| Material | Band gap (eV) |
|---|---|
| NaSn0.5Mn0.5S2 | 0.7 |
| Na2MnGe2Se6 | 1.93 |
| Na2Ga2GeS6 | 3.29 |
| Na2GeSe3 | 2.6 |